Table 7. Band-gap energy of some solids
Material	Eg (eV)
Li2Nd2Ti3O10	3.65
BaZr0.9999Bi0.0001O3	4.9